Some typical values of the energy gap are 4.37 eV for Cs₄PbCl₆ and 2.2 eV for Sr₃Fe₂Cl₂O₅.